Mg2Ge0.6Si0.4 ($E_g$ = 0.75 eV) is a semiconductor.

UPd2Si2 is metallic, so its energy gap is 0 eV.

SrMg3SiN4 has a 3.9 eV energy gap.

CeAu2Si2 is a metallic conductor, and has no energy gap.

Consider K3Ta3Si2O13, which has an energy gap of around 4.1 eV.

Trisilicon tetranitride is an insulator whose energy gap is about 5.05 eV.